Bandgap
- Ba3Ge2O4Te3: 2.08 eV
- K2Cd2Te3: 1.93 eV
- AgTlTe2: 0.6 eV
- Te2Pd: 0 eV
- Bi3Te: 0 eV
- PbTe0.6Se0.35S0.05: 0.31 eV